Experimental results

| composition | unit cell, experimental |
|---|---|
| C8H6Cl2LiN2O5 (P-1, 293 K) | 12.33 Å³ per atom |
| SiC (P63mc) | a = 3.076 Å, c = 5.048 Å, 10.34 Å³ per atom |